Bandgap
- SrAlSiH: 0.63 eV
- sodium beta-alumina (NaAl11O17): 6.0 eV
- Al2Mg3: 0 eV
- titanium trialuminide (TiAl3): 0 eV
- Mo2Ti2AlC3: 0 eV
- Ho2Al3Si2: 0 eV
- cuprous aluminum chloride (CuAlCl4): 4.39 eV
- Ba8Al2IrO14: 0.7 eV
- Mg3Al2Si3O12: 8.7 eV
- Si2Al4O4N4: 5.0 eV